What is the forbidden gap of Mn3Pt? It has none, as it is a metal.

LaPt2Si2 is a metallic conductor, and has no forbidden gap.

What is the forbidden gap of LaPt4Ge12? It has none, as it is a metal.

PtS ($E_g$ = 0.64 eV) is a semiconductor.

GdPt3Si has a forbidden gap of 0 eV. It is a metal.

What is the forbidden gap of BiPt? It has none, as it is a metal.

V3Pt is a metal ($E_g$ = 0 eV).

CaPtSi3 is a metal ($E_g$ = 0 eV).

CeInPt4 has a forbidden gap of 0 eV. It is a metal.

For Pt5Th, the forbidden gap is zero.